compound, source, optical gap [eV]
"Ar (Fm-3m, n=1 exciton in vacuum-ultraviolet absorption)", lab-measured, 12.1
"CuBS2 (I-42d, at an unstated temperature, by diffuse reflectance, on a powder)", lab-measured, 3.6